The band gap in In0.14Ga0.86Sb amounts to around 0.55 eV.

FeGa2.466Al0.534 is a narrow-gap material whose band gap is around 0.35 eV.